Experimental results

composition	bulk modulus (experimental) [GPa]
Si (Fd-3m)	98
Tb2O3 (Ia-3, powder, C-type cubic bixbyite, 300 K)	148
Li (Im-3m)	12
MgB2 (P6/mmm, ceramic)	142
CH4N2S (Pnma, at 273 K, from ultrasonic elastic constants, on a single crystal)	7.7
CrB2 (P6/mmm, 300 K)	240
MoN (P63mc, powder)	345
Na24Si136 (Fd-3m, powder, clathrate-II, 294 K)	85
Pr2CuO4 (I4/mmm, powder, 300 K)	160